Reported measurements

Experiments find that Sb0.28Bi0.72SI (Pnma, 300 K) has a unit cell of a = 8.519 Å, b = 4.154 Å, c = 10.255 Å.

Experiments find that TlInS2 (C2/c) has a unit cell of a = 10.9 Å, b = 10.94 Å, c = 15.18 Å.

Experiment gives LiTi2P3O12 (R-3c) a unit cell of a = 8.511 Å, c = 20.843 Å, 12.11 Å³ per atom.

Experiments find that LiYbPb (P-6m2, 293 K) has a unit cell of a = 4.918 Å, c = 10.921 Å, 25.42 Å³ per atom.

Experiments find that AlH12C4N10F5 (Fdd2, 293 K) has a unit cell of a = 20.727 Å, b = 29.749 Å, c = 3.631 Å, 8.75 Å³ per atom.

Experiments find that Ba2YCu3O6 (P4/mmm) has a unit cell of a = 3.865 Å, c = 11.852 Å, 14.75 Å³ per atom.

Experiment gives Ti1.108Fe1.222Sb (F-43m, Heusler phase with partly filled 4d site, 300 K) a unit cell of a = 5.977 Å.

Experiment gives BaZn2Sb2 (Pnma) a unit cell of a = 10.539 Å, b = 4.502 Å, c = 11.639 Å.

Experiments find that LiLuMo3O8 (P3m1, powder, hexagonal layered Mo3O8 type) has a unit cell of a = 5.766 Å, c = 5.096 Å.

Experiments find that CuCrSnS4 (Fd-3m) has a unit cell of a = 10.175 Å.

Experiment gives KNa3WO5 (C2/m) a unit cell of 15.13 Å³ per atom.

Experiment gives Sr2CoTeO6 (P21/c, powder, 295 K) a unit cell of b = 5.606 Å.

Experiments find that MgPr (Pm-3m) has a unit cell of a = 3.912 Å.

Experiment gives Rb3SbSe3 (P213) a unit cell of a = 10.152 Å, 37.37 Å³ per atom.

Experiment gives GeBi12O20 (I23) a unit cell of a = 10.146 Å, 15.82 Å³ per atom.

Experiments find that MnPt2 (Fm-3m) has a unit cell of a = 3.9 Å.